Measurements on C5H8O3S2 (P21/c, 150 K) yield a unit cell of a = 4.739 Å, b = 14.784 Å. Measurements on Mo3C9S22 (P-3, 233 K) yield a unit cell of a = 19.439 Å, c = 6.557 Å, 31.56 Å³ per atom. By experiment, one obtains for CsW3Br3Cl4 (P31c) a unit cell of a = 10.07 Å, c = 14.75 Å, 29.44 Å³ per atom. Measurements on YWB4 (Pbam) yield a unit cell of a = 6.03 Å, b = 11.651 Å, c = 3.606 Å. Measurements on CuH8C5NClO2F2 (P21/c, 100 K) yield a unit cell of 10.61 Å³ per atom. By experiment, one obtains for CuH4C3BrN3 (P-1, 203 K) a unit cell of 12.20 Å³ per atom. By experiment, one obtains for KOs2O6 (Fd-3m, beta-pyrochlore) a unit cell of a = 10.09 Å. By experiment, one obtains for CsPbBr3 (Pnma, powder) a unit cell of a = 8.261 Å. Measurements on MgTi2NiO6 (R-3) yield a unit cell of a = 5.042 Å, c = 13.849 Å. By experiment, one obtains for Cs2Hg3I8 (Cm, 294 K) a unit cell of 45.23 Å³ per atom. By experiment, one obtains for MoH8C6O3 (P212121, 173 K) a unit cell of a = 6.522 Å, b = 7.953 Å, c = 13.963 Å, 10.06 Å³ per atom. By experiment, one obtains for MgH8C4N2O6 (P21/c, 298 K) a unit cell of 10.53 Å³ per atom. Measurements on NpCoO3F6 (C2) yield a unit cell of 15.07 Å³ per atom. Measurements on GdFeSb3 (Pbcm, 298 K) yield a unit cell of a = 12.47 Å, b = 6.135 Å, c = 12.064 Å, 23.07 Å³ per atom. By experiment, one obtains for Li2MgBr4 (Cmmm, powder, 318 K) a unit cell of a = 7.779 Å, b = 11.043 Å, c = 3.865 Å. By experiment, one obtains for CoAl0.8Fe1.2O4 (Fd-3m) a unit cell of a = 8.325 Å. By experiment, one obtains for Ba7SnB6O18 (R-3, 293 K) a unit cell of a = 13.088 Å, c = 9.592 Å, 14.82 Å³ per atom. By experiment, one obtains for FePt0.7Ni0.3 (P4/mmm) a unit cell of c = 3.663 Å. Measurements on BaH4(BrO)2 (C2/c, 297 K) yield a unit cell of a = 10.429 Å, b = 7.195 Å, c = 8.375 Å. Measurements on H12C6SN2 (P-1, 296 K) yield a unit cell of 9.37 Å³ per atom. Measurements on EuZnPb (Pnma, powder) yield a unit cell of a = 7.966 Å, b = 4.825 Å, c = 8.229 Å. By experiment, one obtains for CrB (Cmcm) a unit cell of a = 2.967 Å, b = 7.868 Å, c = 2.931 Å. Measurements on VPO4 (Cmcm) yield a unit cell of a = 5.232 Å, b = 7.774 Å, c = 6.285 Å, 10.65 Å³ per atom. Measurements on La6Ni6P17 (I-43m, powder, 295 K) yield a unit cell of a = 10.174 Å.